Hg3Bi2S2Cl8
Band gap: 3.26 eV

Tl3Bi3(PS4)4
Band gap: 1.88 eV